The valence and conduction bands of ZnS are separated by 3.67 eV. NaB3P2S10 is a wide-gap material with a band gap of 3.42 eV.